Take the bandgap of lanthanum trichloride to be about 7.0 eV.

The bandgap in strontium dichloride (SrCl2) amounts to approximately 7.5 eV.

Going from Cs4CuSb2Cl12 to rubidium germanium trichloride, the bandgap rises from 1.0 eV to 3.9 eV.

The accepted value for the bandgap of tin dichloride (SnCl2) is around 3.9 eV.

Take the bandgap of cesium tin chloride (CsSnCl3) to be around 2.8 eV.

Caesium magnesium chloride (CsMgCl3)'s bandgap is about 8.5 eV.

E_g(muriate of potash) = 8.5 eV.

Take the bandgap of vanadium(III) oxychloride (VOCl) to be 2.0 eV.

Cu6PS5Cl is characterized by a bandgap of 2.22 eV.